CaSnN2 has a band gap of about 2.3 eV.

What is the band gap of LuPd2Sn? It has none, as it is a metal.